Table 5. Band gap of some solids
Material	E_g (eV)
Sr3Ti2O7	3.2
SrB4O7	10.33
SrOs4Sb12	0
Sr2Si5N8	4.68
SrGeO3 (Pm-3m)	2.7
KSr4B3O9	3.91
SrP2	1.3
SrCdSnSe4	1.54
Sr3Al2O6	6.3
SrTb2S4	2.88